Bi2Te2.1Se0.9 is a narrow-gap material. Its band gap is 0.33 eV. It takes approximately 2.26 eV to lift an electron across the band gap of K₂Cd₃Te₄.